SmMo₆S₈ has no bandgap: it is a metal. The conduction band of Sm₄Se₃O₄ lies approximately 1.9 eV above its valence band.